InTe (Eg = 0.22 eV) is a narrow-gap material. Ba₂In₂O₅ is characterized by a bandgap of 2.94 eV. UPdIn has a bandgap of 0 eV. It is a metal. The bandgap of InMg₃ is 0 eV, as it is metallic. The accepted value for the bandgap of In0.14Ga0.86Sb is 0.55 eV. AgIn₅S₈ is known to have a bandgap of approximately 1.8 eV.